The band gap in Sr2PbO4 amounts to 1.75 eV. PbSb has no band gap: it is a metal. Pb2NbO2(SeO3)2Cl is a wide-gap material with a band gap of 3.67 eV. For V2PbO6, Eg = 2.6 eV. Pb0.83Sn0.17Se (Eg = 0.11 eV) is a narrow-gap material. The accepted value for the band gap of Tl4PbTe3 is approximately 0.19 eV.